Table 1. Gap of some solids
Material	Eg (eV)
C₈H₂₂N₂OBi₂I₈	1.91
Sr₃BiN	0.89
YN	1.5
Th₃N₄	1.7
LiSi₂N₃	6.4
Si₂Al₄O₄N₄	5.0
NiC₂(SN)₂	2.5
Ni(CN)₂	2.0
Li0.2Zn0.8Ge1.2Ga0.8N3	3.16
Na₂SnO₃	4.2